Cu2ZnSn0.5Ge0.5S4's forbidden gap is 1.94 eV.

What is the forbidden gap of SnZr0.58Ti0.42Se3? It is 0.78 eV.